For AlMo₃, the band gap is zero. It takes around 8.7 eV to lift an electron across the band gap of Mg₃Al₂Si₃O₁₂. TiAl₃ is a metallic conductor, and has no band gap. The band gap of AlPtU is 0 eV, as it is metallic. The conduction band of Al0.2Ga1.8O3 lies approximately 4.79 eV above its valence band. MoAl₂ has no band gap: it is a metal. YbAlB₄ is a metal (E_g = 0 eV). The band gap of UAu₂Al is 0 eV, as it is metallic. Another example is Al₂Se₃, with a band gap of 3.1 eV. Consider AlPO₄, which has a band gap of 8.1 eV.